How wide is the gap in Ba3Zn6(TeO6)(Si2O7)2? It's approximately 4.4 eV.

The accepted value for the gap of LaZrO2N is 2.8 eV.

ScCuCa0.05O2 (Eg = 3.93 eV) is a wide-gap material.

Eg(Sb4Br2O5) = 3.4 eV.

MgTi2(PO5)2 possesses a gap of 3.37 eV.

SnI2(O3F)2 is known to have a gap of around 4.08 eV.